Some typical values of the band-gap energy are 0 eV for Y3Co, 1.82 eV for Co(SbO3)2, 0 eV for C2CoTh and 0 eV for Ce2CoIn8.